Laboratory data

compound	unit cell (measured)
H4C5NClO2 (P21/c, 298 K)	11.6 Å³ per atom
Cs2PdI6 (I4/mmm)	a = 8.99 Å, c = 9.24 Å
FePO4 (Pnma)	a = 9.68 Å, b = 5.82 Å, c = 4.76 Å, 11.2 Å³ per atom
Sr0.97La0.03TiO3 (Pm-3m)	a = 3.91 Å
YSeO3F (P21/c)	a = 6.58 Å, b = 6.9 Å, c = 7.17 Å
Hf(FeGe)6 (P6/mmm, powder)	a = 5.06 Å, c = 8.05 Å
CeAuGe (P63mc, powder, 15 K)	a = 4.46 Å, c = 7.85 Å
Cs2NaCrF6 (R-3m)	a = 6.24 Å, c = 30.33 Å, 17.1 Å³ per atom
C12H16NiS8 (P1, 293 K)	12.3 Å³ per atom
CuH8C5Br2N3 (C2/m, 298 K)	12.8 Å³ per atom
CsCeCuS3 (Cmcm, 173 K)	a = 4.02 Å, b = 15.15 Å, c = 10.35 Å
Ba0.99Sr0.01SO4 (Pnma)	a = 8.88 Å, b = 5.45 Å, c = 7.15 Å
Cs2MoC2S5O4 (Pna21)	a = 11.83 Å, b = 11.41 Å, c = 9.17 Å, 22.1 Å³ per atom
C5H8AgBrN2 (C2/m, 293 K)	11.5 Å³ per atom
Cs2Al2As2O9 (P-1, 295 K)	17.7 Å³ per atom
KHO (P21/c)	14.0 Å³ per atom
C2H2O3N4 (P21/c, 200 K)	10.3 Å³ per atom
AgCN4H4 (P-1, 298 K)	10.3 Å³ per atom
ThCuAsO (P4/nmm)	a = 3.96 Å
La2TeO2 (I4/mmm)	a = 4.11 Å, c = 13.08 Å, 22.1 Å³ per atom
SiC (P63mc, doped, 4H)	a = 3.08 Å, c = 10.08 Å
ZnC6PO6N3H10 (P-1, 100 K)	9.5 Å³ per atom
Rb2ReF6 (P-3m1, 100 K)	c = 4.72 Å
H11PbC6Br3N2 (P212121, 273 K)	a = 8.21 Å, b = 9.77 Å, c = 15.43 Å, 13.5 Å³ per atom